- V (Im-3m): unit cell (measured) a = 3.028 Å, 13.88 Å³ per atom
- C3H4O5N5 (P-1, 173 K): unit cell (measured) 10.11 Å³ per atom
- InSbSe3 (Pnma): unit cell (measured) c = 14.02 Å
- C6H4O4N3Br (P21/c, 173 K): unit cell (measured) 11.56 Å³ per atom
- C10H6Cl3NO2S (P-1, 299 K): unit cell (measured) 13.10 Å³ per atom
- Cs3Bi2Br3I6 (P-3m1, powder): unit cell (measured) a = 8.288 Å, c = 10.168 Å
- ScCuO2 (P63/mmc, 250 K): unit cell (measured) a = 3.218 Å, c = 11.405 Å, 12.79 Å³ per atom
- CdS (F-43m, nanostructure): unit cell (measured) a = 5.79 Å
- Ca2CoTeO6 (P21/c, powder, 295 K): unit cell (measured) a = 5.457 Å
- RbLaF4 (Pnma, 295 K): unit cell (measured) a = 6.463 Å, b = 3.865 Å, c = 16.176 Å, 16.84 Å³ per atom
- Cu1.78Se (Fm-3m): unit cell (measured) a = 5.746 Å
- SnPt3 (Pm-3m): unit cell (measured) a = 4 Å, 16.00 Å³ per atom